{"formula": "C9H10O4 (P1, 293 K)", "source": "measured", "unit cell": "9.19 Å³ per atom"}
{"formula": "CdTe (P63mc, film)", "source": "measured", "unit cell": "a = 4.59 Å, c = 7.52 Å"}
{"formula": "Cs2TeCl6 (Fm-3m)", "source": "measured", "unit cell": "a = 10.449 Å, 31.69 Å³ per atom"}
{"formula": "MgSb2H2F14 (Pnma)", "source": "measured", "unit cell": "a = 12.491 Å, b = 12.302 Å, c = 6.991 Å, 14.14 Å³ per atom"}
{"formula": "ZnAl2Se4 (I-4)", "source": "measured", "unit cell": "a = 5.556 Å, c = 10.889 Å"}
{"formula": "SrH2C2O4 (P41212, 334 K)", "source": "measured", "unit cell": "a = 7.136 Å, c = 9.591 Å, 13.57 Å³ per atom"}
{"formula": "SrV6O11 (P63mc, 295 K)", "source": "measured", "unit cell": "a = 5.77 Å, c = 13.078 Å, 10.48 Å³ per atom"}
{"formula": "CsGdZnTe3 (Cmcm, 153 K)", "source": "measured", "unit cell": "a = 4.416 Å, b = 16.715 Å, c = 11.699 Å"}
{"formula": "Bi2TeI (R-3m)", "source": "measured", "unit cell": "a = 4.38 Å"}
{"formula": "MnFe2O4 (Fd-3m, powder)", "source": "measured", "unit cell": "a = 8.478 Å"}
{"formula": "BaZnTeS (Cmcm, 293 K)", "source": "measured", "unit cell": "a = 4.378 Å, b = 14.528 Å, c = 7.092 Å"}
{"formula": "NaAuI4O12 (P1, 293 K)", "source": "measured", "unit cell": "15.52 Å³ per atom"}
{"formula": "RhGe (P213, powder, 295 K)", "source": "measured", "unit cell": "a = 4.859 Å"}
{"formula": "Ba3Nb4TiO15 (P4bm, filled tetragonal tungsten bronze)", "source": "measured", "unit cell": "a = 12.53 Å, c = 4.01 Å"}
{"formula": "Li16Nb2N8O (R-3)", "source": "measured", "unit cell": "c = 25.484 Å"}
{"formula": "Eu3Ag2Sn2Se8 (I-43d, 300 K)", "source": "measured", "unit cell": "a = 14.856 Å"}
{"formula": "CuInTe2 (I-42d, polycrystal, 300 K)", "source": "measured", "unit cell": "a = 6.18 Å, c = 12.39 Å"}
{"formula": "P3Pb5ClO12 (P63/m)", "source": "measured", "unit cell": "a = 10.002 Å, c = 7.341 Å, 15.14 Å³ per atom"}
{"formula": "H8C5S2N4O3 (P21/c)", "source": "measured", "unit cell": "10.89 Å³ per atom"}
{"formula": "C4H8PO3N3 (P21, 273 K)", "source": "measured", "unit cell": "9.84 Å³ per atom"}
{"formula": "OsS2 (Pa-3)", "source": "measured", "unit cell": "a = 5.64 Å, 14.95 Å³ per atom"}
{"formula": "Ti0.84Zr0.22Al0.94 (P4/mmm)", "source": "measured", "unit cell": "c = 4.087 Å"}
{"formula": "PrAu3Al7 (R-3c, 293 K)", "source": "measured", "unit cell": "a = 8.092 Å"}
{"formula": "LaP3H6O12 (P-6, 298 K)", "source": "measured", "unit cell": "a = 6.737 Å, c = 6.105 Å, 10.91 Å³ per atom"}